CaZn2N2 is a semiconductor with a band gap of around 1.9 eV. ZnGaTe2 is known to have a band gap of 1.2 eV.